[lab-measured] Sc (P63/mmc, polycrystal): Maximum equilibrium solid solubility of Ti in hcp (alpha) Sc, in weight per cent Ti (about 12.8 at.%), reached at the monotectoid temperature of 1050 degC: value = 13.5 wt% Ti